Values from experiment

Measurements on Cu2GeS3 (Cc, 298 K) yield a formation enthalpy of -214 kJ/mol.

Measurements on Y2Ti2O7 (Fd-3m, powder, 298.15 K) yield a formation enthalpy of -3870 kJ/mol.

Measurements on Li15Si4 (I-43d, powder, 298 K) yield a formation enthalpy of -437 kJ/mol.

Measurements on K2O2 (Cmce, 298 K) yield a formation enthalpy of -495 kJ/mol.

Measurements on LaBr3 (P63/m, powder, 298.15 K) yield a formation enthalpy of -907 kJ/mol.

Measurements on GeTe (R3m, at 298 K) yield a formation enthalpy of -50 kJ/mol.

Measurements on Li3Bi (Fm-3m, 298 K) yield a formation enthalpy of -230 kJ/mol.

By experiment, one obtains for NaH (Fm-3m, at 298 K, from a table of selected values) a formation enthalpy of -56 kJ/mol.

By experiment, one obtains for Li17Sn4 (F-43m, powder, 298 K) a formation enthalpy of -861 kJ/mol.

Measurements on PbF2 (Pnma, 298.15 K) yield a formation enthalpy of -677 kJ/mol.

By experiment, one obtains for Yb2SiO5 (C2/c) a formation enthalpy of -2780 kJ/mol.

By experiment, one obtains for UH2O4 (Pbca, at 298 K, by oxide melt solution calorimetry) a formation enthalpy of -1540 kJ/mol.